Measured properties

[measured] C (P63/mmc): Formation energy of a single C vacancy in graphite, the two lattice sites not distinguished (positive is the energy cost of creating one vacancy; uncertainty 0.5 eV): value = 7 eV
[measured] GaAs (F-43m): Energy of the Ge acceptor level (Ge on an As site) above the valence band edge in p-type GaAs, from photoluminescence: value = 0.038 eV
[measured] Si (Fd-3m): Depth below the conduction band edge of the deep level of dilute, neutral, off-centre substitutional N in silicon (positive means inside the gap; uncertainty 0.02 eV): value = 0.33 eV
[measured] ScN (Fm-3m, film): Bowing parameter B of the direct gap of rocksalt Sc1-xAlxN over Al fraction x; positive means the gap lies B x(1-x) below the straight line from ScN to rocksalt AlN (extrapolated to 4.70 eV): value = 1.41 eV